Tb₄GaSbS₉ is characterized by a band gap of 2.44 eV.

Consider plutonium monosulfide, which has a band gap of about 0.24 eV.

Ag₂MnSnS₄ is a semiconductor. Its band gap is approximately 2.0 eV.

RuS1.96 is a semiconductor with a band gap of approximately 1.38 eV.